The accepted value for the band gap of ZnAs2 is 0.92 eV. As3W2 is a metal (E_g = 0 eV). Cs2Cr3As3 has a band gap of 0 eV. It is a metal. Take the band gap of As0.19P0.81 to be 0.2 eV.